Table 2. Bandgap of some solids
Material	Eg (eV)
Pd2ZrAl	0
LiPd2Ge	0
GdPdBi	0.08
CuPd	0